Forbidden gap
- CaMg2AlN3: 3.54 eV
- CaFeOS: 1.43 eV
- CaAuIn2: 0 eV
- Ca3Fe2Cl2O5: 2.08 eV